LiInSe2
Band-gap energy: 2.86 eV

LiInTe2
Band-gap energy: 1.5 eV

LiAg3(RuO3)2
Band-gap energy: 0.1 eV

LiLuF4
Band-gap energy: 11.0 eV

Li2MnSn3S8
Band-gap energy: 1.28 eV

LiMgP0.83V0.17O4
Band-gap energy: 3.9 eV

Li0.02Mg0.99Zr0.99N2
Band-gap energy: 2.0 eV

LiInS2
Band-gap energy: 3.57 eV

LiLa3SnS7
Band-gap energy: 2.4 eV

SrLiAl3N4
Band-gap energy: 4.7 eV